Reported measurements

- Ba4NdRu3O12 (C2/m, powder): unit cell (lab-measured) a = 10.232 Å, b = 5.914 Å, c = 29.464 Å
- FeCu (Fm-3m): unit cell (lab-measured) a = 3.638 Å
- Mn2Sb2O7 (Fd-3m, powder): unit cell (lab-measured) a = 10.107 Å
- NiAsRh (P4/nmm): unit cell (lab-measured) a = 3.565 Å, c = 6.161 Å, 13.05 Å³ per atom
- La1.7Ca0.3NiO4 (I4/mmm, tetragonal K2NiF4-type, 298 K): unit cell (lab-measured) a = 3.829 Å, c = 12.598 Å
- CaC4O4 (I41/amd, SrADC type, tetragonal, 300 K): unit cell (lab-measured) a = 6.878 Å, c = 10.201 Å
- KNaMoO2F4 (P4/nmm, 100 K): unit cell (lab-measured) a = 5.86 Å, c = 8.46 Å
- ZnH14C4P2O8 (C2/c, 150 K): unit cell (lab-measured) 9.91 Å³ per atom
- TaCrP (Pnma, 295 K): unit cell (lab-measured) a = 6.239 Å, b = 3.491 Å, c = 7.368 Å
- Zn3Sn2Ru2 (Pnma, 293 K): unit cell (lab-measured) a = 8.222 Å, b = 4.192 Å, c = 13.625 Å, 16.77 Å³ per atom
- Be2W (P63/mmc, powder): unit cell (lab-measured) a = 4.452 Å, c = 7.309 Å
- Na4IrO4 (I4/m, powder, tetragonal, 300 K): unit cell (lab-measured) a = 7.184 Å, c = 4.725 Å
- Ba2V2O7 (P-1, powder): unit cell (lab-measured) a = 13.568 Å, b = 7.328 Å, c = 7.33 Å
- C6H3OS (P21/c, 95 K): unit cell (lab-measured) 11.26 Å³ per atom
- RbLiZn2O3 (P42/mnm): unit cell (lab-measured) a = 10.338 Å, c = 3.428 Å, 13.08 Å³ per atom
- V0.9CoSb (F-43m, 97.56% dense): unit cell (lab-measured) a = 5.771 Å
- KH6C6SIO4 (P21/c, 296 K): unit cell (lab-measured) 13.53 Å³ per atom
- Si3Ag3Sn2P6 (I-43m): unit cell (lab-measured) a = 10.315 Å, 19.60 Å³ per atom
- CsPbBr0.6Cl2.4 (Pnma): unit cell (lab-measured) a = 7.983 Å, b = 11.35 Å, c = 7.983 Å
- K4CoMo4O15 (P-3, 298 K): unit cell (lab-measured) a = 10.292 Å, c = 8.127 Å, 15.53 Å³ per atom
- Ag2Mo2O7 (P-1, powder, 295 K): unit cell (lab-measured) a = 6.097 Å, b = 7.507 Å, c = 7.678 Å
- Lu26Ru8In9 (P4/mbm, polycrystal): unit cell (lab-measured) a = 11.579 Å
- ZnCo2O4 (Fd-3m, film): unit cell (lab-measured) a = 8.104 Å
- TlSb4F13 (I-4, 295 K): unit cell (lab-measured) a = 9.634 Å, c = 6.59 Å, 16.99 Å³ per atom